SnTaS₂ is metallic, so its band gap is 0 eV. K₃Ta₂AsS₁₁ has a band gap of 2.21 eV. Ta₂Se has a band gap of 0 eV. It is a metal. Ta has a band gap of 0 eV. It is a metal. Another example is Ta₂O₅, with a band gap of 4.0 eV. The band gap of K₃Ta₃B₂O₁₂ is about 4.0 eV. For SbTaO₄, $E_g$ = 3.7 eV. Take the band gap of Ba₃Ta₂Se₉ to be about 1.6 eV. It takes about 4.1 eV to lift an electron across the band gap of TaO₂F. Another example is TaS₃, with a band gap of 0.14 eV.